CeRhIn5
Band gap: 0 eV

cerium antimonide (CeSb)
Band gap: 0 eV

CeIrAl4Si2
Band gap: 0 eV

CeBe13
Band gap: 0 eV

cerium mononitride (CeN)
Band gap: 0 eV

CeAgSb2
Band gap: 0 eV

Ce3I(SiS4)2
Band gap: 2.92 eV

CeInCu2
Band gap: 0 eV

Ce7Ni3
Band gap: 0 eV

CeCrGe3
Band gap: 0 eV